Experimental results

| formula | value [cm-1 per % strain], measured |
|---|---|
| InSe (P-6m2, film, 20 nm): Shift of the E''(2) Raman mode near 176 cm-1 per 1% of biaxial tensile strain in the (0001) plane, over 0 to 0.48% (negative means softening) | -4.84 |